Take the band gap of CsSn0.66Ge0.34Br3 to be about 1.9 eV.

InTlSnS₄ has a band gap of 1.8 eV.

Cs₂HgSn₃S₈ is known to have a band gap of 2.72 eV.

Cu₂Sn₃S₇'s band gap is around 0.93 eV.

The band gap of BaZnSnS₄ is 3.25 eV.

K₂HgSnSe₄ (E_g = 2.01 eV) is a semiconductor.